Researchers measured K9Sm3Si12O32F2 (P-1, 294 K) and found that its unit cell is 15.4 Å³ per atom. Researchers measured C3H10O3NCl (P212121, 150 K) and found that its unit cell is a = 6.19 Å, b = 9.93 Å, c = 11.76 Å, 10.0 Å³ per atom. Researchers measured GaMo3 (Pm-3n, 65 K) and found that its unit cell is a = 4.94 Å, 15.1 Å³ per atom. When NaTbTe2 (R-3m, powder, alpha-NaFeO2 type, rhombohedral, 300 K) is measured, the unit cell is a = 4.41 Å, c = 22.46 Å. When Eu2Pt2Ga (C2/c, powder) is measured, the unit cell is a = 9.88 Å. When Mn3Rh (Pm-3m) is measured, the unit cell is a = 3.81 Å. When NaFeAs (P4/nmm, powder, tetragonal) is measured, the unit cell is a = 3.95 Å, c = 7.04 Å. When BiO2 (P21/m, 298 K) is measured, the unit cell is 23.8 Å³ per atom. Researchers measured Ba0.95Ca0.05TiO3 (P4mm, 295 K) and found that its unit cell is a = 3.99 Å, c = 4.03 Å. Researchers measured LaVO4 (P21/c, powder) and found that its unit cell is b = 7.28 Å. Researchers measured PrPdSn (Pnma) and found that its unit cell is a = 7.47 Å, b = 4.68 Å, c = 7.98 Å. When Rb2CrCl4 (I4/mmm) is measured, the unit cell is a = 5.14 Å, c = 15.77 Å, 29.8 Å³ per atom. Researchers measured KV3O8 (P21/m, powder) and found that its unit cell is a = 4.97 Å, b = 8.38 Å, c = 7.64 Å. Researchers measured PH10C3NO4 (P21/c, 293 K) and found that its unit cell is 8.3 Å³ per atom. Researchers measured TbNi2B2C (I4/mmm) and found that its unit cell is a = 3.56 Å, c = 10.46 Å. Researchers measured C4H3S (P21/c, 173 K) and found that its unit cell is 11.8 Å³ per atom.